Nickel(II) aluminate possesses a forbidden gap of 3.34 eV.

Zr3Al2 has no forbidden gap: it is a metal.

What is the forbidden gap of Al0.44In0.56P? It is approximately 2.33 eV.

For CeRhAl4Si2, the forbidden gap is zero.